Sr3Sc2Cu2Se2O5 is a semiconductor with a forbidden gap of approximately 2.9 eV.

Strontium hexaaluminate is known to have a forbidden gap of 7.6 eV.

SrCdSiS4 possesses a forbidden gap of 3.61 eV.

Li2SrGeS4 exhibits a forbidden gap of 3.75 eV.

With a forbidden gap of 3.66 eV, Sr2ZnO2Cl2 is a wide-gap material.

With a forbidden gap of about 3.12 eV, Na2SrSnS4 is a wide-gap material.